URhGa (P-62m, 295 K) | experimental | unit cell a = 7.006 Å
Mg3Sb2 (P-3m1, polycrystal) | experimental | unit cell a = 4.564 Å, c = 7.231 Å
AsS (P21/c, 293 K) | experimental | unit cell 24.97 Å³ per atom
KAuCl4 (P21/c) | experimental | unit cell 27.61 Å³ per atom
Tm2O2Se (P-3m1, 100 K) | experimental | unit cell a = 3.774 Å
CuAlCl4 (P-42c) | experimental | unit cell a = 5.441 Å, c = 10.113 Å
CsCrP2S7 (C2, 290 K) | experimental | unit cell a = 8.587 Å, b = 9.546 Å, c = 6.75 Å
BaGa2Ge2O8 (P21/c) | experimental | unit cell 15.61 Å³ per atom